Values from experiment

Measurements on Mo5Si3 (I4/mcm) yield a shear modulus of 126 GPa. Measurements on LiH (Fm-3m) yield a shear modulus of 36 GPa. By experiment, one obtains for GaP (F-43m) a shear modulus of 55 GPa. By experiment, one obtains for YH2 (Fm-3m, polycrystal) a shear modulus of 57 GPa. Measurements on KCl (Fm-3m) yield a shear modulus of 9.5 GPa. By experiment, one obtains for NaMgF3 (Pnma) a shear modulus of 47 GPa. By experiment, one obtains for Sn (I41/amd) a shear modulus of 18 GPa. By experiment, one obtains for Pb (Fm-3m, the geometric mean of Voigt's and Reuss's estimates, extrapolated to 0 K, by ultrasonic pulse echo, on single crystals) a shear modulus of 11 GPa. By experiment, one obtains for V15Pd (Im-3m) a shear modulus of 56 GPa. Measurements on NbN (P63/mmc, ceramic, hexagonal epsilon-NbN, 300 K) yield a shear modulus of 200 GPa. By experiment, one obtains for ScAl3 (Pm-3m) a shear modulus of 68 GPa. By experiment, one obtains for Re (P63/mmc) a shear modulus of 179 GPa. Measurements on Sr3GaSb3 (P21/c, polycrystal, 98% dense, 300 K) yield a shear modulus of 22 GPa. By experiment, one obtains for NaF (Fm-3m) a shear modulus of 31 GPa. Measurements on ZnTiNi2Sb2 (F-43m) yield a shear modulus of 47 GPa. By experiment, one obtains for TiB2 (P6/mmm, polycrystal, 293 K) a shear modulus of 255 GPa. By experiment, one obtains for SnS (Pnma, polycrystal, 97% dense) a shear modulus of 23 GPa. Measurements on Ti0.885Cr0.112O0.0018 (Im-3m, 295 K) yield a shear modulus of 37 GPa. Measurements on YS (Fm-3m) yield a shear modulus of 49 GPa. By experiment, one obtains for Li (Im-3m, 298 K) a shear modulus of 4 GPa. Measurements on EuAgSb (P63/mmc, ceramic, hexagonal, Ag site fully occupied) yield a shear modulus of 30 GPa. Measurements on Ta2AlC (P63/mmc, polycrystal) yield a shear modulus of 121 GPa.